composition & method & value [degC per at.% Hf] \\
\hline
TiPd (Pmma): Average change in the B2 to B19 martensite start temperature of TiPd per at.% Hf (of all atoms) put in place of Ti, up to 5 at.%; negative means Hf lowers it & experiment & -15 \\